- Ce3ZrSb5 (P63/mcm, 295 K): unit cell (lab-measured) c = 6.313 Å
- LiFe(MoO4)2 (P-1, powder, 295 K): unit cell (lab-measured) a = 6.777 Å, b = 7.168 Å, c = 7.31 Å
- NdSi2Ni2 (I4/mmm): unit cell (lab-measured) a = 4.022 Å, c = 9.598 Å, 15.53 Å³ per atom
- Pr2Ru3Ge5 (P4/mnc, 298 K): unit cell (lab-measured) a = 11.02 Å, c = 5.853 Å
- Co0.1Bi2Se3 (R-3m, doped, rhombohedral tetradymite, hexagonal setting): unit cell (lab-measured) c = 28.69 Å
- La3TiBi5 (P63/mcm, 293 K): unit cell (lab-measured) a = 9.699 Å, c = 6.465 Å, 29.26 Å³ per atom
- BaLi2P2O7 (C2/c, 293 K): unit cell (lab-measured) 12.82 Å³ per atom
- SrSnO3 (Pnma, powder): unit cell (lab-measured) a = 5.705 Å, b = 8.068 Å, c = 5.704 Å
- Cu2P2C12O7 (Pbcn): unit cell (lab-measured) a = 8.101 Å, b = 5.311 Å, c = 29.259 Å, 13.68 Å³ per atom
- HgTe0.85S0.15 (F-43m): unit cell (lab-measured) a = 6.382 Å
- C5HBrOS (C2/c, 100 K): unit cell (lab-measured) 14.72 Å³ per atom
- Rb2O2 (Immm): unit cell (lab-measured) a = 4.201 Å
- Dy2Zn17 (R-3m): unit cell (lab-measured) a = 8.966 Å, c = 13.134 Å, 16.04 Å³ per atom
- Rb3Mn2Cl7 (I4/mmm): unit cell (lab-measured) a = 5.05 Å, c = 26.14 Å, 27.78 Å³ per atom
- Co4B6O13 (I-43m): unit cell (lab-measured) a = 7.482 Å, 9.11 Å³ per atom
- CuClLaNb2O7 (Pbam, powder, alpha, orthorhombic Pbam, 300 K): unit cell (lab-measured) c = 11.734 Å
- H12C5SN2 (P21/c, 293 K): unit cell (lab-measured) 9.82 Å³ per atom
- LiCa9MnP7O28 (R3c): unit cell (lab-measured) a = 10.355 Å, c = 37.133 Å, 12.49 Å³ per atom
- GaSe (P63/mmc): unit cell (lab-measured) c = 15.95 Å
- YB2Ru3 (P6/mmm, powder, 295 K): unit cell (lab-measured) a = 5.483 Å, c = 3.022 Å
- Co2.2Al0.8O4 (Fd-3m): unit cell (lab-measured) a = 8.093 Å
- TbB2C2 (P4/mbm): unit cell (lab-measured) a = 5.355 Å, c = 3.589 Å, 10.29 Å³ per atom
- CeCo4Ga (P6/mmm, 295 K): unit cell (lab-measured) a = 4.972 Å, c = 4.077 Å
- Er2BaNiO5 (Immm, powder, orthorhombic Haldane spin-chain, 30 K): unit cell (lab-measured) a = 3.747 Å, b = 5.728 Å, c = 11.268 Å
- Mn2FeGa (P63/mmc): unit cell (lab-measured) a = 5.315 Å, c = 4.305 Å
- CdCr2O4 (Fd-3m, cubic spinel, 10 K): unit cell (lab-measured) a = 8.589 Å
- MnNiSb (F-43m): unit cell (lab-measured) a = 5.93 Å
- Mn3PdN0.89 (Pm-3m, 10 K): unit cell (lab-measured) a = 3.982 Å
- Ba3Ta6Si4O26 (P-62m): unit cell (lab-measured) a = 9.001 Å, c = 7.734 Å, 13.91 Å³ per atom
- Ce2Pd2Sn (P4/mbm, tetragonal Mo2FeB2-type): unit cell (lab-measured) a = 7.765 Å, c = 3.902 Å
- FeTeO3F (P21/c): unit cell (lab-measured) a = 5.067 Å, b = 5.055 Å
- SmGa3Cu (I4mm, 293 K): unit cell (lab-measured) a = 4.144 Å, c = 10.557 Å, 18.13 Å³ per atom